Zinc monoarsenide exhibits a forbidden gap of 0.9 eV.

The forbidden gap of Cd0.908Zn0.092Te is 1.56 eV.

Zinc cyanamide's forbidden gap is approximately 4.32 eV.

The accepted value for the forbidden gap of K2ZnTe2 is about 3.0 eV.

ZnYb2S4 is a semiconductor. Its forbidden gap is around 2.5 eV.

Ytterbium monotelluride (YbTe) is a semiconductor whose forbidden gap is about 1.8 eV.

YbAgCu4 is a metallic conductor, and has no forbidden gap.

Ytterbium hexaboride and ytterbium sesquisulfide have forbidden gaps of 0.3 and 2.38 eV, respectively.

Ytterbium monoselenide possesses a forbidden gap of about 1.35 eV.